Values from experiment

composition & method & unit cell \\
\hline
FeH7SO8 (P-1) & experiment & 10.2 Å³ per atom \\
Fe3B7O13(OH) (R3c, powder, trigonal boracite, 9 K) & experiment & a = 8.56 Å, c = 21.06 Å \\
C3H2O (P21/c, 193 K) & experiment & 9.4 Å³ per atom \\
V2Cu2O7 (C2/c) & experiment & 13.3 Å³ per atom \\
TaSe0.7Te1.3 (P-3m1, 1T polymorph, 300 K) & experiment & a = 3.6 Å, c = 6.54 Å \\
C3H6ON10 (P21/c, 293 K) & experiment & 10.1 Å³ per atom \\
Nb3Pt0.1Rh0.9 (Pm-3n) & experiment & a = 5.13 Å \\
Ta4C2.68 (R-3m) & experiment & a = 3.12 Å, c = 30.06 Å \\